Some typical values of the bandgap are 1.79 eV for GaSe0.7Te0.3 and 1.42 eV for Ag2BaSnSe4.